Ga is a metal, with no band gap. For Zn0.5Mg0.5Ga2O4, Eg = 4.75 eV.